For Ba₃(VO₄)₂, the bandgap is 3.8 eV.

VAl₃ is a metal (Eg = 0 eV).

Eg(YbV₂BiO₈) = 2.6 eV.

NaV₂O₅ (Eg = 0.9 eV) is a semiconductor.